TiClO (Pmmn) was studied experimentally, and its unit cell equals a = 3.38 Å, b = 3.79 Å, c = 8.03 Å, 17.14 Å³ per atom.
GaAgS2 (I-42d) was studied experimentally, and its unit cell equals a = 5.754 Å, c = 10.295 Å, 21.30 Å³ per atom.